Reported measurements

| compound | value [dimensionless], measured |
|---|---|
| SnO2 (P42/mnm): Mode Grüneisen parameter (B/ω)(dω/dP) of the Eg Raman mode (475 cm-1) of rutile-type SnO2 under hydrostatic pressure (positive means the frequency rises under compression) | 1.52 |
| K (Im-3m, 298 K): Thermodynamic Grüneisen parameter of bcc K at 298 K under 30 kbar of hydrostatic pressure (V/V0 = 0.671); down from 1.27 at zero pressure | 0.73 |